CsYbZnS3
Band gap: 2.61 eV

Ba3S(GeOS3)
Band gap: 3.63 eV

TaPbS2
Band gap: 0 eV

Ag2ZnGeS4
Band gap: 2.5 eV

BaGa2SiS6
Band gap: 3.75 eV

Cu1.85Zn0.66Cd0.44SnS4.1
Band gap: 1.41 eV

Ag3SbS3
Band gap: 1.8 eV

HfS1.2Se0.8
Band gap: 1.66 eV

TlGaS2
Band gap: 2.45 eV

Hf3Co(CuS4)2
Band gap: 0.22 eV